BaMg₃SiN₄ exhibits a band gap of 4.0 eV.

Ba₈Sn₄S₁₅ has a 2.31 eV band gap.

The accepted value for the band gap of Ba₂FeBiS₅ is about 1.28 eV.

It takes 3.64 eV to lift an electron across the band gap of BaNbO(IO₃)₅.

With a band gap of approximately 3.8 eV, BaTi(PO₄)₂ is a wide-gap material.

Consider BaAl₂S₄, which has a band gap of about 4.1 eV.